| Compound | Energy gap (eV) |
|---|---|
| YbIn5Co | 0 |
| Cu0.88Ag0.1InTe2 | 0.96 |
| Ba3In2O5Cu2S0.5Se1.5 | 1.44 |
| HgIn2S4 | 2.0 |
| CaIn2S4 | 1.98 |
| PrAg2In | 0 |
| InBO3 | 5.3 |
| In6S7 | 0.64 |
| Na2In2SiS6 | 3.27 |
| KInSn2S6 | 2.17 |